Rb3Bi2Br9 is characterized by a band gap of 2.62 eV.

$E_g$(BiSCl) = 1.89 eV.

Cs2KBiCl6 is characterized by a band gap of around 3.35 eV.

The band gap of MgBi2O6 is around 1.8 eV.

Consider Ba2BiInS5, which has a band gap of approximately 1.55 eV.

CuBiSCl2 ($E_g$ = 1.44 eV) is a semiconductor.